AgScO2 is characterized by a band gap of approximately 3.8 eV.

Ag6PS5Br is a semiconductor whose band gap is 1.95 eV.

KAg2PS4's band gap is 2.92 eV.

The band gap of Ag8GeTe6 (0.43 eV) is narrower than that of AgBr0.75I0.25 (2.45 eV).

The conduction band of silver niobate (AgNbO3) lies approximately 2.8 eV above its valence band.

Metallic silver is a metal (Eg = 0 eV).

AgTlS2 has a band gap of 1.1 eV.

AgTlSe2 has a band gap of 0.72 eV.

For KAgCdS2, the band gap is around 1.92 eV.